GaP0.5As0.5
Bandgap: 2.03 eV

trizinc diphosphide (Zn₃P₂)
Bandgap: 1.5 eV

cadmium tin phosphide (CdSnP₂)
Bandgap: 1.17 eV

LaZn₃P₃
Bandgap: 0.4 eV

TlDyP₂Se₆
Bandgap: 2.03 eV

iridium diphosphide
Bandgap: 1.1 eV

TiOsP
Bandgap: 0 eV

cadmium silicon phosphide
Bandgap: 2.2 eV

AgBi(PS₃)₂
Bandgap: 1.7 eV

dirhodium phosphide (Rh₂P)
Bandgap: 0 eV